Consider Ba3Lu4O9, which has a band gap of 5.64 eV.

What is the band gap of CsTaWO6? It is 3.5 eV.

Ca2Sb2O2S3 is characterized by a band gap of 2.36 eV.

Li2TiTeO6 is a wide-gap material whose band gap is 3.67 eV.

Another example is ZnBi2O6, with a band gap of 1.8 eV.

Ca3Fe2Cl2O5 has a 2.08 eV band gap.